Sb₂Te₃ exhibits a band gap of 0.3 eV. ZnSb₂O₆ exhibits a band gap of about 3.38 eV. Take the band gap of Cs3Bi1.6Sb0.4Br9 to be 2.52 eV. K₆Sb₁₂O₁₈(SbS₃)₂ ($E_g$ = 2.25 eV) is a semiconductor.